Cs₂TeBr₄I₂ has a bandgap of 1.73 eV. TlBr exhibits a bandgap of about 2.68 eV. With a bandgap of around 4.39 eV, CuAlBr₃Cl is a wide-gap material. Cs₂AgSbBr₆ has a bandgap of around 1.64 eV.